Take the band gap of BiS₂ to be 1.1 eV. NiS₂ possesses a band gap of 0.27 eV. The band gap in SnS0.3Se0.7 amounts to 0.91 eV. KSnAsS₅ is known to have a band gap of approximately 2.11 eV. For CuSm₃GeS₇, the band gap is around 2.29 eV. Cs₂HgGe₃S₈'s band gap is around 3.27 eV.